{"formula": "SnO2 (P42/mnm, along c, 300 K)", "source": "lab-measured", "thermal conductivity [W/(m K)]": 98}
{"formula": "Mg2Ge0.4Si0.6 (Fm-3m, 300 K)", "source": "lab-measured", "thermal conductivity [W/(m K)]": 2.88}
{"formula": "BAs (F-43m, 295 K)", "source": "lab-measured", "thermal conductivity [W/(m K)]": 1500}
{"formula": "KLu(WO4)2 (C2/c, along c, 300 K)", "source": "lab-measured", "thermal conductivity [W/(m K)]": 3.9}
{"formula": "La3Ga5SiO14 (P321, along c, 300 K)", "source": "lab-measured", "thermal conductivity [W/(m K)]": 1.9}
{"formula": "Bi0.5Sb1.5Te3 (R-3m, subtracted, 300 K)", "source": "lab-measured", "thermal conductivity [W/(m K)]": 1}
{"formula": "ZrCo0.9Ir0.1Sb (F-43m, subtracted, 300 K)", "source": "lab-measured", "thermal conductivity [W/(m K)]": 4.37}
{"formula": "HfCoSb (F-43m, less the electrons' share)", "source": "lab-measured", "thermal conductivity [W/(m K)]": 11.9}
{"formula": "CuCo0.5Sn1.5S4 (Fd-3m, 97.81% dense, 323 K)", "source": "lab-measured", "thermal conductivity [W/(m K)]": 1}
{"formula": "Ca0.995Na0.005Mg2Bi1.98 (P-3m1, subtracted, 295 K)", "source": "lab-measured", "thermal conductivity [W/(m K)]": 2.6}
{"formula": "RbF (Fm-3m, 300 K)", "source": "lab-measured", "thermal conductivity [W/(m K)]": 2.27}
{"formula": "Cr2Ge2Te6 (R-3, polycrystal, 300 K)", "source": "lab-measured", "thermal conductivity [W/(m K)]": 1.8}
{"formula": "La0.89Fe4Sb12.02 (Im-3, 97% dense, subtracted, 300 K)", "source": "lab-measured", "thermal conductivity [W/(m K)]": 1.63}
{"formula": "YErYbLuSi4O14 (C2/m, 295 K)", "source": "lab-measured", "thermal conductivity [W/(m K)]": 4.3}
{"formula": "PbSnS2 (Pnma, 95% dense, 295 K)", "source": "lab-measured", "thermal conductivity [W/(m K)]": 0.4}
{"formula": "InSb (F-43m, 300 K)", "source": "lab-measured", "thermal conductivity [W/(m K)]": 20}
{"formula": "CeO2 (Fm-3m, polycrystal, 95% dense, 295 K)", "source": "lab-measured", "thermal conductivity [W/(m K)]": 14.1}
{"formula": "LiOH (P4/nmm, 323 K)", "source": "lab-measured", "thermal conductivity [W/(m K)]": 2.5}
{"formula": "InAs (P63mc, nanostructure, 70 nm, along c, 295 K)", "source": "lab-measured", "thermal conductivity [W/(m K)]": 14}
{"formula": "CdSe (P63mc, 295 K)", "source": "lab-measured", "thermal conductivity [W/(m K)]": 4.53}
{"formula": "Ta2PdS6 (C2/m, in the basal plane, 300 K)", "source": "lab-measured", "thermal conductivity [W/(m K)]": 14}
{"formula": "In0.72Ga0.28N (P63mc, film, 364 nm, 295 K)", "source": "lab-measured", "thermal conductivity [W/(m K)]": 4.3}
{"formula": "In3Ru (P42/mnm, polycrystal, 290 K)", "source": "lab-measured", "thermal conductivity [W/(m K)]": 2}
{"formula": "Gd2.964Pb0.036Fe5O12 (Ia-3d, 300 K)", "source": "lab-measured", "thermal conductivity [W/(m K)]": 4}